| Material | Eg (eV) |
|---|---|
| Ho2O3 | 5.3 |
| Lu0.5Sc0.5FeO3 | 1.75 |
| La2MoO6 | 3.65 |
| K3Ta3B2O12 | 4.0 |
| BiMn2O5 | 1.2 |
| LaZnAsO | 1.5 |